AgAsS2's band gap is 2.08 eV. For AlAs, $E_g$ = 2.16 eV. What is the band gap of EuCuAs? It has none, as it is a metal. The band gap of NaAsSe2 is approximately 1.87 eV. The band gap of GaAs0.5Sb0.5 (0.81 eV) is narrower than that of Ba2As2S4.8Se0.2 (1.92 eV). For GeAs2, the band gap is around 1.06 eV. NaSnAsS4 exhibits a band gap of about 2.17 eV. For AgCdAsS3, the band gap is 2.2 eV. The band gap of CrAs is 0 eV, as it is metallic.